The bandgap of Ba3In2Cu2Se2O5 is about 1.32 eV.

Another example is FeOCl, with a bandgap of 1.9 eV.